$E_g$(PdP2) = 0.65 eV. The band gap of CuPd is 0 eV, as it is metallic.